Values from experiment

Experiment gives TbMn6Sn6 (P6/mmm, in size, the intrinsic part, magnetised along c, from scaling the Hall conductivity) an anomalous hall conductivity of 140 S/cm.